Some typical values of the bandgap are 0 eV for TaB, 0.27 eV for Ta2NiS5, 0 eV for TaSb2, 1.92 eV for RbTaGeS5, 4.7 eV for LiTaO3, 2.24 eV for PbTa2V2O11, 2.3 eV for K4Ce2Ta10O30, 4.65 eV for Li3TaO4, 0 eV for PbS3Ta and 1.9 eV for LaTaO2N.